Measured properties

KNa3WO5 (C2/m) | lab-measured | unit cell 15.13 Å³ per atom
La0.14Y0.86H2 (Fm-3m) | lab-measured | unit cell a = 5.273 Å